Table 9. Gap of some solids
Material	Eg (eV)
MnAs3H4S6N	2.08
Hg3AsS4Cl	2.41